The band-gap energy is 2.8 eV for CrOCl, 4.27 eV for Cd12Ge17B8O58, 3.1 eV for BaSnO3, 3.9 eV for Sr2YNbO6, 3.4 eV for Nb2O5 and 5.87 eV for Gd3Al5O12.